Laboratory data

Mo2B (I4/mcm, load 0.49 N) was studied experimentally, and its Vickers hardness equals 24.5 GPa.